CeVO₄ is characterized by a band gap of about 1.8 eV. USb is metallic, so its band gap is 0 eV.